BaTeO3 (P21/m)'s band gap is around 3.7 eV. Take the band gap of Y3GaO6 to be around 5.49 eV. BaLa2ZnO5 is a wide-gap material. Its band gap is 4.7 eV. The valence and conduction bands of YVO4 are separated by 3.7 eV.